Ga2Se0.6Te2.4 is a semiconductor whose band gap is 1.2 eV. Going from CuGaSSe to LiGaO2, the band gap rises from 2.08 eV to 5.6 eV. The band gap in GaP0.5As0.5 amounts to 2.03 eV. Eg(Zn0.12Mn0.88Ga2Se4) = 2.65 eV. In0.99Ga0.01As is a narrow-gap material with a band gap of around 0.41 eV. Another example is ZnGeGaN3, with a band gap of around 3.03 eV. LaGaO3 possesses a band gap of 4.4 eV. Ga4Pb4GeS12 is a semiconductor with a band gap of about 2.35 eV. FeGa2.634Al0.366 is a narrow-gap material with a band gap of 0.4 eV.